Gap
- La2CrO6: 2.39 eV
- CrCl3: 3.0 eV